Experimental results

Experiments find that UCoGe (Pnma, orthorhombic TiNiSi-type) has a saturation moment per atom of 0.017 μB. Experiments find that YbBeSi0.5O3.5 (P-421m, 2 K) has a saturation moment per atom of 0.32 μB. Experiments find that Co0.38Fe2.62O4 (Fd-3m, nanostructure, 5 K) has a saturation moment per atom of 0.49 μB. Experiments find that Dy (P63/mmc) has a saturation moment per atom of 10 μB. Experiments find that SmCr0.93Ge3 (P63/mmc) has a saturation moment per atom of 0.26 μB. Experiments find that Sr2FeMoO6 (I4/m, film, 100 nm, 10 K) has a saturation moment per atom of 0.4 μB. Experiment gives Fe1.8Mg0.4Al0.8O4 (Fd-3m, cubic spinel, 4.4 K) a saturation moment per atom of 0.19 μB. Experiments find that PrSi (Pnma, FeB-type orthorhombic, 2 K) has a saturation moment per atom of 1.4 μB. Experiments find that MnCo1.95Ir0.05Si (Fm-3m, 1.8 K) has a saturation moment per atom of 1.2 μB. Experiments find that Co0.4Mn0.6B (Pnma) has a saturation moment per atom of 0.55 μB. Experiment gives LiNi0.5Mn1.5O4 (Fd-3m, 4.2 K) a saturation moment per atom of 0.49 μB. Experiments find that Co0.5Ni0.5Fe2O4 (Fd-3m, nanostructure, cubic spinel, 10 K) has a saturation moment per atom of 0.35 μB. Experiments find that Co2HfGa (Fm-3m) has a saturation moment per atom of 0.15 μB. Experiments find that Co2MnGe (Fm-3m) has a saturation moment per atom of 1.2 μB. Experiments find that CrBr3 (R-3, rhombohedral layered, 2 K) has a saturation moment per atom of 0.77 μB. Experiment gives LuFe2 (Fd-3m) a saturation moment per atom of 0.95 μB. Experiment gives Fe1.4Co1.6Si (Fm-3m, 1.8 K) a saturation moment per atom of 1.4 μB. Experiment gives Zn0.07Fe2.93O4 (Fd-3m, nanostructure, 5 K) a saturation moment per atom of 0.64 μB. Experiment gives Co (P63/mmc) a saturation moment per atom of 1.7 μB. Experiment gives Y2Co7B3 (P6/mmm, polycrystal, 4.2 K) a saturation moment per atom of 0.18 μB. Experiments find that Fe4N (Pm-3m, film, 10 K) has a saturation moment per atom of 1.7 μB. Experiment gives HoMn6Sn6 (P6/mmm, 10 K) a saturation moment per atom of 0.25 μB. Experiment gives ZrFe2 (Fd-3m, 4.2 K) a saturation moment per atom of 1.2 μB. Experiment gives EuAl0.72Ga3.28 (I4/mmm, 1.8 K) a saturation moment per atom of 1.4 μB.